Reported measurements

KBr (Fm-3m) by measurement -> Eu2+ absorption energy 3.14 eV
RbCl (Fm-3m) by measurement -> Eu2+ absorption energy 3.19 eV
CaMg(SiO3)2 (C2/c) by measurement -> Eu2+ absorption energy 2.97 eV